E_g(Sn3Se5S) = 1.41 eV. Cu2ZnSnS1.84Se2.16 has a 1.27 eV band gap. Going from Tl0.8In0.8Sn0.2Se2 to YCuOSe, the band gap rises from 1.79 eV to 2.58 eV.